Laboratory data

In the laboratory, Li2CuO2 (Immm, 1.45 K) shows a saturation moment per atom of 0.2 μB. In the laboratory, Fe4N (Pm-3m, powder) shows a saturation moment per atom of 1.8 μB. In the laboratory, Co2MnGa (Fm-3m, 5 K) shows a saturation moment per atom of 1 μB. According to lab measurements, CoRhMnSn (F-43m, 5 K) has a saturation moment per atom of 1.2 μB. In the laboratory, Rh2MnPb (Fm-3m) shows a saturation moment per atom of 1 μB. According to lab measurements, Tm (P63/mmc) has a saturation moment per atom of 7.1 μB. In the laboratory, Fe1.016Co0.976Al0.008 (Im-3m, 5 K) shows a saturation moment per atom of 2.3 μB. In the laboratory, CoFe2Si (F-43m, polycrystal, 1.8 K) shows a saturation moment per atom of 1.3 μB.